Table 5. Forbidden gap of some solids
Material	$E_g$ (eV)
C5H6IN3O2	2.53
NbI5	1.0